Band-gap energy
- tungsten diboride (WB2): 0 eV
- Mo0.91W0.09Te2: 0.98 eV
- Sr2WO5: 4.0 eV
- Be22W: 0 eV
- tungsten monoboride (WB): 0 eV
- xenon (Xe): 9.3 eV
- yttrium palladium bismuthide (YPdBi): 0.1 eV
- TeY: 0 eV
- YNi5: 0 eV
- Ru2YZn20: 0 eV